The gap is 1.23 eV for Eu(CdP)₂, 3.0 eV for MnPS₃, 4.74 eV for Ni₃(PO₄)₂, 2.03 eV for MgSiP₂, 0 eV for La₆Ni₆P₁₇ and 2.3 eV for KBiP₂S₆.